For SmNbO₄, the forbidden gap is about 4.95 eV. The valence and conduction bands of SnO are separated by 0.7 eV.